Task: give the experimental result for VAg(PSe3)2 (C2, on a powder).
Answer: magnetic order ferromagnetic